Values from experiment

Zn0.95Eu0.05WO4 (P2/c, doped, monoclinic wolframite) | measured | unit cell a = 4.68 Å, c = 4.95 Å
Sm3TiSb5 (P63/mcm, 295 K) | measured | unit cell a = 9.28 Å, c = 6.16 Å, 25.5 Å³ per atom
GeBi2Te4 (R-3m) | measured | unit cell a = 4.28 Å, c = 39.2 Å, 29.6 Å³ per atom
Dy2CuTe2S2O14 (P-1, 100 K) | measured | unit cell 13.3 Å³ per atom
BaZnF4 (Cmc21, 295 K) | measured | unit cell a = 4.2 Å, b = 14.55 Å, c = 5.84 Å, 14.9 Å³ per atom
BaV4O9 (P2/c, 250 K) | measured | unit cell 11.7 Å³ per atom
C20H16N8O6Zn (C2/c, 293 K) | measured | unit cell 9.8 Å³ per atom
Ge0.86Fe0.14Te (R3m, film, 295 K) | measured | unit cell c = 10.56 Å
C2H9O8N11 (C2/c, 293 K) | measured | unit cell 9.5 Å³ per atom
C9H10N2 (P-1, 223 K) | measured | unit cell 9.4 Å³ per atom
H6C6SN2 (P21/c, 300 K) | measured | unit cell 11.2 Å³ per atom
LuAgGa (Imma) | measured | unit cell a = 4.49 Å, b = 6.86 Å, c = 7.76 Å